Forbidden gap
- CsZnErTe3: 2.12 eV
- Cs3Sb: 1.6 eV
- Cs2Ga2S5: 2.91 eV
- CsInTe2: 2.16 eV
- Cs3Sb2Cl9: 3.0 eV
- Cs3ZnI5: 4.33 eV
- CsGaSnS4: 3.02 eV
- CsLiMoO4: 4.2 eV
- CsPb2Cl3.57Br1.43: 4.1 eV
- Cs3Sb0.48Bi1.52Cl9: 2.88 eV